Laboratory data

## PtC8S4F12 (P21/c, 150 K)
Experimental results
unit cell: 14.85 Å³ per atom

## K2Mg2C6S6N6O3 (P63cm, 293 K)
Experimental results
unit cell: a = 8.852 Å, c = 17.327 Å, 23.52 Å³ per atom

## CsUB5O11F (P21/c, 100 K)
Experimental results
unit cell: 11.67 Å³ per atom

## NbFeSb (F-43m, powder, 300 K)
Experimental results
unit cell: a = 5.956 Å

## UAlPt (P-62m, 295 K)
Experimental results
unit cell: a = 7.017 Å, c = 4.124 Å

## Li4BH10N3 (I213, 293 K)
Experimental results
unit cell: a = 10.665 Å, 8.42 Å³ per atom

## TaCu3Se4 (P-43m, powder)
Experimental results
unit cell: a = 5.66 Å

## N2TeSeSCl2 (Pbca)
Experimental results
unit cell: a = 7.939 Å, b = 19.974 Å, c = 8.432 Å, 23.88 Å³ per atom

## BiSeClO3 (Pna21)
Experimental results
unit cell: a = 11.707 Å, b = 7.047 Å, c = 5.315 Å, 18.27 Å³ per atom

## Er2Au2Sn (P42/mnm)
Experimental results
unit cell: a = 7.782 Å, c = 7.396 Å

## NH7CuC5O5S (P212121, 293 K)
Experimental results
unit cell: a = 5.74 Å, b = 7.733 Å, c = 17.87 Å, 9.92 Å³ per atom

## CuInS2 (I-42d)
Experimental results
unit cell: a = 5.523 Å, c = 11.125 Å

## MnSb2Pb5O11 (Cmcm)
Experimental results
unit cell: a = 9.063 Å, b = 11.482 Å, c = 10.94 Å, 14.98 Å³ per atom

## SmTl (Pm-3m)
Experimental results
unit cell: a = 3.83 Å, 28.09 Å³ per atom

## NaC (I41/acd)
Experimental results
unit cell: a = 6.551 Å, c = 12.771 Å, 17.13 Å³ per atom

## Zr5GaSn3 (P63/mcm, powder)
Experimental results
unit cell: a = 8.66 Å, c = 5.879 Å

## ZrSe3 (P21/m)
Experimental results
unit cell: 23.89 Å³ per atom

## KNdF4 (Fm-3m)
Experimental results
unit cell: a = 5.872 Å

## MgSiO3 (Pbcn, 298 K)
Experimental results
unit cell: a = 9.257 Å, b = 8.739 Å, c = 5.319 Å, 10.76 Å³ per atom

## Sr2InPd2 (C2/c)
Experimental results
unit cell: 25.54 Å³ per atom

## NdNi5Sn (P63/mmc, powder, 14.8 K)
Experimental results
unit cell: a = 4.911 Å, c = 19.753 Å

## Ga4Bi2O9 (Pbam, 293 K)
Experimental results
unit cell: a = 7.848 Å, b = 8.23 Å, c = 5.875 Å, 12.65 Å³ per atom

## SnMo6S8 (R-3)
Experimental results
unit cell: a = 9.206 Å, c = 11.364 Å, 18.54 Å³ per atom

## HfNi3 (P63/mmc, 295 K)
Experimental results
unit cell: a = 5.282 Å, c = 21.392 Å

## Sm2FeCoO6 (Pnma)
Experimental results
unit cell: c = 5.355 Å

## RuB2 (Pmmn, powder)
Experimental results
unit cell: a = 2.865 Å

## Ni3Pt (Pm-3m, 295 K)
Experimental results
unit cell: a = 3.646 Å

## Ho3SbO3 (C2/m, 293 K)
Experimental results
unit cell: a = 13.014 Å, b = 3.822 Å, c = 11.679 Å

## La3HfSb5 (P63/mcm, 295 K)
Experimental results
unit cell: a = 9.577 Å

## KLi2BO3 (Pnma)
Experimental results
unit cell: a = 7.971 Å, b = 6.432 Å, c = 6.457 Å, 11.82 Å³ per atom

## RbC6Br4O2 (P212121, 293 K)
Experimental results
unit cell: a = 4.338 Å, b = 13.864 Å, c = 17.466 Å, 20.20 Å³ per atom

## SbSeI (Pnma)
Experimental results
unit cell: c = 10.393 Å